formula	unit cell (experimental)
BaLi(BS2)3 (Cc)	a = 15.116 Å, b = 8.824 Å, c = 8.179 Å
FeSi2 (P4/mmm)	a = 2.725 Å, c = 5.202 Å, 12.88 Å³ per atom
V3Ga (Pm-3n, powder)	a = 4.82 Å
Sr2CuTeO6 (I4/m, powder)	a = 5.432 Å, c = 8.467 Å